Measured properties

composition & method & Néel temperature [K] \\
\hline
Cs2CoCl4 (Pnma, by neutron diffraction, on a single crystal) & experiment & 0.217 \\